Rubidium hexachlorotellurate has a 2.38 eV forbidden gap. How wide is the forbidden gap in HfS1.81Te0.19? It's 0.88 eV. The forbidden gap in Sr2Ni0.8Zn0.2TeO6 amounts to around 3.76 eV. The forbidden gap in Cs2TeBr4I2 amounts to around 1.73 eV. For Bi2Te2.1Se0.9, the forbidden gap is 0.33 eV. KAl0.33Te1.67O6 (Eg = 2.05 eV) is a semiconductor. Consider CsCdInTe3, which has a forbidden gap of around 1.78 eV. Going from lithium indium ditelluride to Cd0.95Mn0.05Te, the forbidden gap rises from 1.5 eV to 1.66 eV. Samarium monotelluride is characterized by a forbidden gap of around 0.63 eV.